Some typical values of the band gap are 10.86 eV for KCaF3, 0.9 eV for Ca2Sn, 2.19 eV for Ca2FeClO3, 1.5 eV for CaCuO2, 0 eV for CaHg and 0.34 eV for CaIrO3.